Cs2O is a semiconductor whose energy gap is 2.0 eV.

Sr2InSbO6 is a wide-gap material. Its energy gap is 4.2 eV.